| Crystal | Band gap (eV) |
|---|---|
| K2ZnSe2 | 3.4 |
| La2TiZnO6 | 3.9 |